{"formula": "YbAgCu4 (F-43m, down to 0.45 K, from the heat capacity, on a polycrystal)", "source": "lab-measured", "magnetic order": "none"}
{"formula": "Dy2S3 (Pnma, at low temperature)", "source": "lab-measured", "magnetic order": "antiferromagnetic"}
{"formula": "TbTaO4 (C2/c, powder, monoclinic fergusonite (M), 1.5 K)", "source": "lab-measured", "magnetic order": "antiferromagnetic"}
{"formula": "Nb3Br8 (R-3m, with a singlet ground state, by magnetic susceptibility, on an assembly of single crystals)", "source": "lab-measured", "magnetic order": "none"}
{"formula": "NdFeAsO (P4/nmm, of the Fe moments, with iron in stripes, and neodymium ordered too, at 1.65 K, by neutron diffraction, on a powder, for Fe)", "source": "lab-measured", "magnetic order": "antiferromagnetic"}
{"formula": "LaFeO3 (Pnma, orthorhombic perovskite)", "source": "lab-measured", "magnetic order": "antiferromagnetic"}
{"formula": "NdCrO3 (Pnma, of the Cr moments, in a G-type pattern, at 1.6 K, by neutron diffraction, on a sintered pellet, for Cr)", "source": "lab-measured", "magnetic order": "antiferromagnetic"}
{"formula": "NaCuO2 (C2/m, diamagnetic)", "source": "lab-measured", "magnetic order": "none"}
{"formula": "FePSe3 (R-3, rhombohedral layered, 6 K)", "source": "lab-measured", "magnetic order": "antiferromagnetic"}
{"formula": "Ni2MnSn (Fm-3m, L2_1 Heusler)", "source": "lab-measured", "magnetic order": "ferromagnetic"}
{"formula": "In2MnNiO6 (P21/c, in an incommensurate pattern)", "source": "lab-measured", "magnetic order": "antiferromagnetic"}
{"formula": "CrBr3 (R-3, powder, rhombohedral layered)", "source": "lab-measured", "magnetic order": "ferromagnetic"}